CsHf0.5W1.5O6 possesses a gap of 3.5 eV. Ba2CoWO6 is a semiconductor whose gap is around 2.46 eV. Be22W is a metal (Eg = 0 eV). Li4WO5 is characterized by a gap of approximately 4.0 eV.